For baria, Eg = 4.0 eV.

It takes 3.9 eV to lift an electron across the band gap of Ba₅Ta₄O₁₅.

Barium monoselenide has a wider band gap (3.7 eV) than BaFe₂S₃ (0.16 eV).

Ba₃GeS₅ has a 3.0 eV band gap.

The valence and conduction bands of BaCoSO are separated by about 1.3 eV.